The band gap of B4Rh4Th is 0 eV, as it is metallic. Rh2Ga9 is a metal (Eg = 0 eV). The band gap of CaRh2 is 0 eV, as it is metallic. U2RhIn8 is metallic, so its band gap is 0 eV. Consider RhAsS, which has a band gap of 1.2 eV. Rh3Y is a metal, with no band gap. LaRhP is metallic, so its band gap is 0 eV. LiRh is a metallic conductor, and has no band gap. Y2Rh3Sn5 has no band gap: it is a metal. Ge10Rh4Y5 is a metallic conductor, and has no band gap.